- TiPd2Sn (Fm-3m, powder, cubic MnCu2Al-type full Heusler, 300 K): unit cell (measured) a = 6.335 Å
- KNaSe (Pnma, powder): unit cell (measured) a = 8.063 Å, b = 4.817 Å, c = 8.651 Å
- MnSeO4 (Pnma, powder): unit cell (measured) c = 4.96 Å
- NaSbS2 (C2/c, powder, monoclinic): unit cell (measured) a = 8.249 Å, b = 8.278 Å, c = 6.851 Å
- AgNO2 (Imm2): unit cell (measured) a = 3.505 Å, b = 6.14 Å, c = 5.16 Å, 13.88 Å³ per atom
- K2S3 (Cmc21): unit cell (measured) a = 7.309 Å, b = 9.914 Å, c = 7.473 Å, 27.08 Å³ per atom
- DyCrO3 (Pnma, powder, 295 K): unit cell (measured) a = 5.526 Å, b = 7.562 Å, c = 5.27 Å
- TiCuNi2 (Pmmn): unit cell (measured) a = 5.067 Å, b = 4.216 Å, c = 4.495 Å
- Ta0.8W0.2C (Fm-3m): unit cell (measured) a = 4.425 Å
- BiFe0.99954Li0.00046O3 (R3c, nanostructure, 295 K): unit cell (measured) a = 5.561 Å, c = 13.803 Å
- K2PtAs2 (Cmcm): unit cell (measured) b = 14.106 Å
- K4Nb8SiP4O34 (P-4m2): unit cell (measured) a = 10.605 Å, c = 6.41 Å, 14.14 Å³ per atom
- TmSF (P4/nmm, powder, 293 K): unit cell (measured) a = 3.729 Å, c = 6.811 Å
- LuDyV2O8 (I41/amd): unit cell (measured) a = 7.086 Å, c = 6.271 Å
- V4ZnH4C4N2O10 (Cmcm, 223 K): unit cell (measured) a = 14.425 Å, b = 6.97 Å, c = 11.479 Å, 11.54 Å³ per atom
- InAs0.6P0.4 (F-43m, 300 K): unit cell (measured) a = 5.99 Å